| composition | value [A^3], measured |
|---|---|
| LaGaO3 (R-3c): Volume of one LaO12 polyhedron (volume per formula unit less the GaO6 octahedron) in R-3c LaGaO3 at a hydrostatic pressure of 2.356 GPa; absolute value, just above the transition from Pbnm | 48.024 |
| B13N2 (R-3m, powder, 295 K): Volume of the hexagonal unit cell under 29.4 GPa of quasi-hydrostatic pressure at room temperature, down from 315.62 A^3 at zero pressure, with no phase transition on the way | 282.54 |
| FePSe3 (R-3): Volume of the hexagonal cell (six FePSe3 units) of R-3 FePSe3 under 4.4 GPa of hydrostatic pressure at room temperature | 588.5 |
| BaTiO3 (P4mm, polycrystal, 97% dense): Tetragonal unit-cell volume with 20% of Ba replaced by Sr, down from 64.43 A^3 in undoped BaTiO3 | 63.24 |